The accepted value for the bandgap of ZnSiAs2 is about 1.7 eV. Going from ZnIn2Te4 to CaMg1.42Zn0.58N2, the bandgap rises from 1.4 eV to 2.8 eV. Zn0.24Ga0.76N0.76O0.24 is known to have a bandgap of approximately 2.78 eV.